TbMn2O5's band gap is approximately 1.4 eV. What is the band gap of Li3CaMnN3? It is approximately 1.19 eV.